Sr2SnS3F2
Gap: 3.06 eV

Sr3AlSb3
Gap: 0.7 eV

Sr2ScO3CuS
Gap: 3.17 eV

strontium bismuth tantalate (SrBi2Ta2O9)
Gap: 4.0 eV

Sr3Sc2Cu2Se2O5
Gap: 2.9 eV

Sr(ZnGe)2
Gap: 0 eV